Band-gap energy
- SnC2(SN)2: 3.37 eV
- RbTaN2: 2.5 eV